Some typical values of the band-gap energy are 3.1 eV for La3Ge2S8I, 2.3 eV for La2Se3, 0 eV for LaAg and 4.6 eV for La3SnGa5O14.